C22H22N2O2S2 is a semiconductor whose band gap is 2.73 eV. Going from diarsenic trisulfide to Tl2Ge2S5, the band gap rises from 2.5 eV to 2.6 eV. The band gap of platinum(IV) sulfide (PtS2) is about 0.95 eV.